The energy gap is 2.55 eV for PbBiO₂Cl and 0.31 eV for PbTe0.6Se0.35S0.05.